Laboratory data

Task: give the experimental result for NaCo(CO)4 (Pbcm).
Answer: unit cell a = 5.528 Å, b = 13.741 Å, c = 9.209 Å

Task: give the experimental result for BaLaI4 (C2/c, 293 K).
Answer: unit cell b = 15.04 Å